The band gap of Ag₂In₂GeSe₆ is 1.55 eV.

It takes around 3.2 eV to lift an electron across the band gap of Sr₂MnGe₂OS₆.

For Cu2GeS1.2Se1.8, the band gap is around 1.26 eV.

For RuGe, Eg = 0.15 eV.

For Cu0.59Ga0.575Ge0.42S2, the band gap is approximately 2.41 eV.

Iron germanide (FeGe) is a metal, with no band gap.

The band gap of Hg₂GeSe₄ is 1.17 eV.

Ge₃Bi₂Te₆ is a narrow-gap material. Its band gap is 0.24 eV.

The valence and conduction bands of Na₄MgGe₂Se₆ are separated by 2.53 eV.

The band gap of LaCoGe₃ is 0 eV, as it is metallic.